HfMo2 is a metallic conductor, and has no energy gap. The energy gap in Bi2Mo2O9 amounts to 3.1 eV. Consider Ni2Mo3O8, which has an energy gap of 1.7 eV. For NdMo6S8, the energy gap is zero.